Reported measurements

Experiment gives CH (P-4n2, 35 K) a unit cell of a = 7.665 Å, c = 9.186 Å, 8.43 Å³ per atom.

Experiments find that MgSiO3 (Pnma) has a unit cell of a = 4.929 Å, b = 6.9 Å, c = 4.779 Å, 8.13 Å³ per atom.

Experiments find that H9C3N (Pbcn, 150 K) has a unit cell of a = 23.287 Å, b = 6.235 Å, c = 5.979 Å, 8.35 Å³ per atom.

Experiments find that Na2ZrSe3 (C2/m) has a unit cell of a = 6.952 Å, b = 12.01 Å, c = 7.257 Å.

Experiment gives H5C6IO (P212121, 208 K) a unit cell of a = 4.629 Å, b = 9.534 Å, c = 14.913 Å, 12.66 Å³ per atom.

Experiments find that LaSb2 (Cmce) has a unit cell of a = 4.42 Å, c = 18.56 Å.

Experiments find that H6C4S3 (P21/c, 150 K) has a unit cell of 12.31 Å³ per atom.

Experiments find that K2MgCl4 (I4/mmm) has a unit cell of c = 15.58 Å.

Experiment gives Sm26Ru8In9 (P4/mbm, polycrystal) a unit cell of a = 12.038 Å.

Experiments find that YB2Pd2C (I4/mmm) has a unit cell of a = 3.71 Å.

Experiments find that CsEr2Ag3Te5 (Cmcm, 293 K) has a unit cell of a = 4.504 Å, b = 16.316 Å, c = 18.409 Å, 30.75 Å³ per atom.

Experiments find that UCo5 (R-3m) has a unit cell of a = 4.78 Å, c = 36.34 Å, 13.32 Å³ per atom.

Experiment gives Mo0.8Hf0.2 (Im-3m) a unit cell of a = 3.199 Å.

Experiment gives CsNdCdTe3 (Cmcm, 293 K) a unit cell of a = 4.573 Å, b = 16.75 Å, c = 11.967 Å, 38.20 Å³ per atom.

Experiments find that CsSn0.91Ge0.09Br3 (Pm-3m) has a unit cell of a = 5.796 Å.

Experiment gives Pb3Si2O7 (R-3c, powder) a unit cell of a = 10.13 Å, c = 38.7 Å.

Experiments find that Cs2SnCu3F12 (R-3m, powder, rhombohedral kagome, hexagonal setting, 300 K) has a unit cell of a = 7.132 Å, c = 20.367 Å.

Experiment gives HgC2N2O2 (Cmce, 295 K) a unit cell of a = 5.47 Å, b = 10.376 Å, c = 7.7 Å.

Experiment gives Yb(IO3)3 (P21/c) a unit cell of a = 8.666 Å, b = 5.99 Å.

Experiments find that MoPH3O7 (P21/m) has a unit cell of 11.65 Å³ per atom.

Experiment gives Ag2WO4 (Fd-3m, powder) a unit cell of a = 9.335 Å.

Experiment gives AlCuH8C4Cl4 (Pc, 143 K) a unit cell of 14.85 Å³ per atom.

Experiments find that CaFe2As1.875P0.125 (I4/mmm) has a unit cell of a = 3.898 Å, c = 11.679 Å.

Experiments find that H4C5S3O (P21/c, 294 K) has a unit cell of 12.87 Å³ per atom.

Experiments find that Ni3Al (Pm-3m, 295 K) has a unit cell of a = 3.563 Å.

Experiment gives CuInTe2 (I-42d, film) a unit cell of a = 6.192 Å, c = 12.354 Å.

Experiments find that K2PtCl6 (Fm-3m, 8 K) has a unit cell of a = 9.649 Å, 24.95 Å³ per atom.

Experiments find that LiAg2Sn (Fm-3m) has a unit cell of a = 6.592 Å.

Experiments find that MnCO3 (R-3c) has a unit cell of a = 4.777 Å, c = 15.664 Å, 10.32 Å³ per atom.

Experiment gives Ba4GdRu3O12 (C2/m, powder) a unit cell of a = 10.191 Å, b = 5.887 Å, c = 29.197 Å.

Experiment gives NaB5H5 (P21/c, 295 K) a unit cell of 10.30 Å³ per atom.

Experiments find that Sr0.28Ca0.72Co2Ge2 (I4/mmm) has a unit cell of a = 4.014 Å, c = 10.385 Å.